What is the band gap of Ca₂Cu₆P₅? It has none, as it is a metal.

The accepted value for the band gap of cesium hexachlorouranate(IV) (Cs₂UCl₆) is approximately 3.17 eV.